CH6BF4N3 possesses a band gap of 6.42 eV.

CsH3(SeO3)2 is a wide-gap material whose band gap is 4.77 eV.